The conduction band of PbBi2O6 lies 1.92 eV above its valence band.

For CuBiSeCl2, E_g = 1.33 eV.

Another example is GdPdBi, with a gap of about 0.08 eV.

With a gap of around 0.6 eV, AgBiSe2 is a semiconductor.